Values from experiment

formula & method & value [% of Mg sites replaced by Sc] \\
\hline
MgB2 (P6/mmm): Sc-rich edge of the miscibility gap in Mg1-xScxB2: samples are phase-separated from about 2% Sc up to this nominal share (±1), and form a solid solution again from there to 27% (reacted at 950-1280 °C) & experiment & 12 \\
MgB2 (P6/mmm): Sc-poor edge of the miscibility gap in Mg1-xScxB2: Sc dissolves on the Mg site up to this nominal share (±1), above which samples separate into low-doped and high-doped phases (reacted at 950-1280 °C) & experiment & 2 \\